La3Ge2S8I
Energy gap: 3.1 eV

LaMg3
Energy gap: 0 eV

LaSeF (P4/nmm)
Energy gap: 2.2 eV

lanthanum dititanate
Energy gap: 3.8 eV